Reported measurements

GaN (P63mc, film): Photon energy of the sub-gap absorption that Mn adds to GaN: internal d-shell transition between the 5T2 and 5E levels of neutral Mn3+ on the Ga site, at 0.27% Mn (a dopant transition, not the band gap) | experimental | value 1.41 eV
TiCdO3 (Pna21, nanostructure): Band gap of CdTiO3 in its room-temperature orthorhombic perovskite (Pnma) phase, from a Tauc plot for direct transitions; the gap itself, not a shift | experimental | value 2.98 eV
SrCl2 (Fm-3m): Formation enthalpy of one anion Frenkel pair (a Cl vacancy plus a Cl interstitial) in fluorite SrCl2, positive meaning it costs energy: upper end of the experimental range 1.6–1.8 eV | experimental | value 1.8 eV
CaF2 (Fm-3m, 80 K): Photon energy of the lowest 5d-to-4f absorption line of divalent Ce (Ce2+, dilute, amount not stated) in X-irradiated Ce-doped CaF2 at 80 K; a transition within the dopant, inside the host gap, not the host band gap | experimental | value 0.88 eV
C (P6/mmm, film, 1 layer): Effective binding energy of hydrogen (deuterium, 1.9e13 per cm2, left from growth) in monolayer graphene on oxide-free Si, from thermal effusion with an assumed attempt frequency of 1e13 per s. Positive is the energy needed to release the hydrogen. It includes kinetic barriers, and the binding site was not identified | experimental | value 1.97 eV
GaSe (P63/mmc, 3-layer polytype): Smallest direct band gap of GaSe with gamma (3R, R3m) stacking, against 2.169 eV for beta (2H, P63/mmc) GaSe in the same study, so going from P63/mmc to R3m stacking lowers the direct gap by 0.049 eV. The value is the gap itself, not the shift. The experiment did not distinguish gamma from epsilon stacking, and the quoting table gives no temperature | experimental | value 2.12 eV
CdS (P63mc, film): Optical band gap of a boron-doped CdS film grown with B/Cd = 0.1 in the chemical bath, lowered from 2.41 eV in the undoped film; the gap falls as the bath ratio rises (the boron content of the film itself was not measured) | experimental | value 2.25 eV
GaN (P63mc, wurtzite, 4.2 K): exciton deformation potential C1 = D1 - acz | experimental | value 6.5 eV
NaCl (Fm-3m): Photon energy of the upper absorption band that dilute iodide on Cl sites adds to NaCl, assigned as the spin-orbit partner of the 6.90 eV exciton localized at an I- ion (absolute peak position, not a shift or a band gap) | experimental | value 7.6 eV
PbSe (Fm-3m, 77 K): Approximate energy of the resonant indium impurity level in PbSe above the conduction-band bottom at 77 K (positive means inside the conduction band), from the electron concentration saturating at 1.2e20 cm-3 beyond about 0.8 at.% In | experimental | value 0.3 eV
GeSe (Pnma, 100 K): Photon energy of the peak of the Bi-induced sub-gap impurity band in the photoconductivity of GeSe crystals doped with 0.5 at.% Bi (nominal), at 100 K; the band is absent in undoped crystals, whose exciton peak lies higher, at 1.32 eV. The authors place Bi on Ge sites, not Se sites | experimental | value 1.11 eV
ZnO (P63mc, wurtzite): C4 | experimental | value -1.22 eV
CdS (P63mc, film): Optical band gap to which CdS films fall, from 2.39 eV, as ion-implanted Fe rises to 12.03 at.% (the authors attribute the drop to implantation disorder and grain growth) | experimental | value 2.17 eV
GaN (P63mc, film): Height of the thermodynamic acceptor (-/0) level of dilute C on the N site above the valence-band maximum (positive = above the edge), +/-0.003 eV, from the zero-phonon line of the yellow YL1 luminescence band | experimental | value 0.916 eV
CdS (P63mc): Depth below the conduction-band edge (Ec - Et, positive into the gap) of the electron trap assigned to the sulfur vacancy in X-ray-irradiated CdS | experimental | value 0.5 eV
ZnSnP2 (I-42d, powder): Band gap (the value itself, not a shift) of chalcopyrite ZnSnP2 with many paired Zn-on-Sn and Sn-on-Zn antisites: long-range order parameter 0.54, Zn on 25.5% of Sn sites by Rietveld refinement; lowered from 1.60 eV at order parameter 0.94 | experimental | value 1.37 eV
GaSe (P-6m2): Height above the valence band maximum of the shallower acceptor level in Cd-doped GaSe, from the 1.62 eV donor-acceptor emission at 77 K | experimental | value 0.13 eV
GaCuSe2 (I-42d, polycrystal, 295 K): Band-gap bowing parameter b of CuGa1-xInxSe2 over x = 0 to 1, in Eg = (1-x)Eg(CuGaSe2) + x Eg(CuInSe2) - b x(1-x); positive means the gap lies below the straight line | experimental | value 0.12946 eV
SnSe2 (P-3m1, nanostructure, 4 layers): Photon energy of the excitonic absorption feature (local transmittance minimum, above the indirect gap) of a 4-layer SnSe2 flake; it moves to higher energy as layers are added | experimental | value 2.16 eV
Li2S (Fm-3m, powder): Activation energy for Li vacancy diffusion (hopping barrier) in Li2S, approximate, from Li jump rates in the extrinsic region where impurities fix the number of vacancies | experimental | value 0.7 eV
PbClF (P4/nmm, powder): Migration enthalpy (hopping barrier, not a formation energy) of fluoride in polycrystalline PbFCl, probably by F vacancy jumps within the fluoride layer; uncertainty 0.05 eV | experimental | value 0.76 eV
AgCl (Fm-3m): Association (binding) enthalpy of a substitutional Ni2+ ion with a silver vacancy in AgCl doped with 5-300 ppm of divalent impurity; positive means the pair is bound (uncertainty 0.01 eV) | experimental | value 0.24 eV
LaScO3 (Pnma): Apparent activation energy of oxygen diffusion in LaScO3 with 9% of the La replaced by Sr (oxygen-deficient), lowered from 2.7 eV in undoped LaScO3 | experimental | value 1.2 eV
WSe2 (P63/mmc, nanostructure, 2 layers, 80 K): Overall quasiparticle band gap of one WSe2 monolayer stacked with one MoSe2 monolayer (an isolated heterobilayer, not a periodic stack); type II, with the valence band maximum in WSe2 and the conduction band minimum in MoSe2, both at K; uncertainty 0.03 eV | experimental | value 1.43 eV